AgAl0.2Ga0.8O2 has a band gap of approximately 2.31 eV.

For Os4Al13, the band gap is zero.

CeAuAl3 is a metallic conductor, and has no band gap.

Y2AlGe3 has a band gap of 0 eV. It is a metal.

Al6Re has no band gap: it is a metal.

What is the band gap of AlLa3? It has none, as it is a metal.